[experimental] Ga2O3 (R-3c, film): Depth below the conduction-band minimum (positive = deeper in the gap) of the deep trap that the authors associate with the oxygen vacancy in proton-irradiated corundum alpha-Ga2O3: Ec - 1.4 eV: value = 1.4 eV
[experimental] BAs (F-43m, 80 K): Photon energy of the photoluminescence peak assigned to silicon donor-acceptor pair recombination (Si on B as donor, Si on As as acceptor) in BAs at 80 K. It lies below the indirect band-edge peak of the same crystal, at 1.71 eV. Si is an unintentional trace impurity, amount not stated: value = 1.58 eV
[experimental] Na (Im-3m, polycrystal, 295 K): Bulk plasmon energy of bcc Na at a pressure of 16.1 GPa, extrapolated to zero wavevector, up from 5.82 eV at 1.0 GPa (screened by the ion cores, so not the unscreened Drude value): value = 7.3 eV
[experimental] AgBr (Fm-3m): Approximate ionisation energy of an AgBr surface (depth of the valence-band top below the vacuum level), measured as the threshold of the photoelectric yield; crystal face not stated: value = 6 eV
[experimental] HfS2 (P-3m1): Activation energy of electrical conduction between 300 and 380 K in HfS2 with Co as about 1.8% of the metal atoms, read as the approximate depth of the donor level below the conduction band bottom; it is lower than the 0.463 eV of the undoped crystal: value = 0.242 eV
[experimental] ZnO (P63mc, wurtzite): C3: value = 1.15 eV
[experimental] Si2Mo (I4/mmm, in the basal plane): Activation enthalpy of Mo self-diffusion in tetragonal MoSi2 perpendicular to the c axis, within 1437 to 2173 K; the authors think it likely runs via Mo vacancies, so it covers vacancy formation plus migration and is not the formation energy alone: value = 4.85 eV
[experimental] InP (F-43m): Depth of the Ni2+/Ni+ double-acceptor level (electron trap) below the conduction band minimum in Ni-doped n-type InP; positive means inside the gap (±0.02 eV): value = 0.27 eV
[experimental] SiC (P63mc, 6-layer polytype): Approximate depth below the conduction-band minimum (Ec minus level; positive means inside the gap) of the singly negative charge state of dilute niobium in 6H-SiC; the centre is assigned to Nb on a Si site paired with a carbon vacancy, not to isolated substitutional Nb: value = 1.3 eV
[experimental] Sn (Fd-3m, film): Bowing parameter b of the indirect L-point gap of diamond-cubic Sn(1-x)Ge(x), where the gap lies b*x*(1-x) below the straight line between alpha-Sn (fixed at -0.035 eV) and Ge (0.655 eV); fitted to Ge-rich films only, x above about 0.94, near room temperature: value = 0.99 eV
[experimental] GaCuSe2 (I-42d, film): Photon energy of the higher of two photoluminescence bands that appear below the band edge when CuGaSe2 is doped with Si (Si amount not given), assigned to donor-acceptor pair emission between Si, probably on a Cu or Ga site, and the Cu vacancy; an emission energy, not the band gap or a shift of it: value = 1.64 eV
[experimental] Na3Co2SbO6 (C2/m, powder): Optical band gap with the Co spins disordered (paramagnetic state at room temperature, far above the Néel temperature of about 8 K); this is the gap itself, not a shift on ordering: value = 2.5 eV
[experimental] Li2S (Fm-3m): Formation enthalpy of one lithium Frenkel pair (a Li vacancy plus a Li interstitial, both charged) in Li2S, per pair; positive means it costs energy (±0.02 eV): value = 1.36 eV
[experimental] C (Fd-3m): Photon energy of the zero-phonon line of the only cobalt-related absorption band detected in diamond grown from a cobalt-containing solvent-catalyst. It is a sub-gap optical transition of a trace cobalt-related centre, not a shift of the band gap, and the centre is not shown to be isolated substitutional Co: value = 1.852 eV
[experimental] TiSi2 (Cmcm, film): Apparent activation energy for forming C54 TiSi2 from the C49 phase in a film with no Nb, the reference for Nb doping, which lowers it to 2.5 eV at 8 at.% Nb in the Ti (a kinetic barrier, not a transition enthalpy): value = 3.8 eV
[experimental] GaN (P63mc, 4 K): Photon energy of the lower of two Pt-related photoluminescence lines (Pt2, near infrared) inside the band gap of Pt-doped wurtzite GaN at 4 K (an in-gap emission, not the band gap; assigned to one Pt atom by radiotracer decay): value = 1.273 eV
[experimental] CdS (P63mc): Height above the valence-band top of the acceptor level of the donor-acceptor pairs that give the orange (2.0-2.15 eV at 77 K) luminescence of Ag-doped CdS; Ag amount not stated: value = 0.26 eV
[experimental] Fe (Im-3m, powder): Interaction (binding) energy of a pair of Re atoms in bcc Fe (positive = repulsive), extrapolated to zero Re content from 2 and 3 at.% Re, for an atomic distribution frozen in at about 700 K; uncertainty 0.011 eV: value = 0.106 eV
[experimental] GaAs (F-43m, film): Bowing parameter b of the direct band gap of BxGa1-xAs (B on Ga sites, x up to 0.177), in Eg = x Eg(BAs) + (1-x) Eg(GaAs) - b x(1-x), fitted to measured, strain-corrected gaps; positive means that the gap lies below the straight line between the direct gaps of GaAs and BAs: value = 3.6 eV
[experimental] YVO4 (I41/amd): Photon energy of the excitation band of a Pb2+ dopant in YVO4, assigned to charge transfer from the Pb2+ 6s2 ground state up to the vanadate conduction band (an optical transition energy, not a shift of the gap). The source gives neither the Pb amount nor the site; Pb2+ would be expected to replace Y rather than V: value = 3.66 eV
[experimental] BN (P63mc, powder, 8 K): Optical gap (band-edge excitation onset) of BN in the graphite-like hexagonal P63/mmc structure instead of wurtzite, at 8 K; the gap itself, not a shift, with no exciton binding energy added; uncertainty 0.04 eV: value = 5.96 eV
[experimental] TiO2 (I41/amd, powder): Standard enthalpy to form one doubly ionised oxygen vacancy in anatase, O(lattice) -> V_O(2+) + 2 conduction electrons + 1/2 O2(gas); positive is endothermic, uncertainty 0.3 eV, from data below 580 °C: value = 3.9 eV
[experimental] GaSe (R3m): Acceptor level in Ag-doped p-type GaSe, as its height above the valence-band maximum (positive = inside the gap), from Hall effect and photoluminescence together; Ag amount not given in the abstract: value = 0.07 eV
[experimental] GaN (P63mc, film, 20 K): Photon energy of the broad sub-gap excitation band of Eu3+ red luminescence in GaN with 1 at.% Eu, assigned to charge transfer from N to the 4f shell of Eu on a Ga site; it lies below the host's free exciton at 3.49 eV (20 K): value = 3.2 eV